Consider V2O3, which has an energy gap of 0.6 eV.

Na2SnO3 possesses an energy gap of approximately 4.2 eV.